The energy gap of Li0.016Ni0.984O is about 3.85 eV.

It takes 1.77 eV to lift an electron across the energy gap of Ba3In2Cu2S2O5.

The valence and conduction bands of Ca2MgSi2O7 are separated by 7.0 eV.

CsCa2Nb3O10 has an energy gap of around 3.65 eV.

E_g(Gd2InSbO7) = 2.9 eV.

LaNiO3 is metallic, so its energy gap is 0 eV.